For Sr3.00N0.92O0.060Sb1.00, Eg = 1.15 eV.

It takes approximately 2.35 eV to lift an electron across the band gap of SrCaTa₂(NO₂)₂.